Bi4Br3IO4
Gap: 2.02 eV

CeO2
Gap: 3.2 eV